Eg(CaCuO2) = 1.5 eV. What is the band gap of Cu0.68Ga0.64Ge0.35S2? It is about 2.3 eV. For LiCu3TiTe4, Eg = 1.34 eV. The band gap of MnCu2GeSe4 (1.48 eV) is narrower than that of Sr2InO3CuS (2.29 eV). CeInCu2 has a band gap of 0 eV. It is a metal.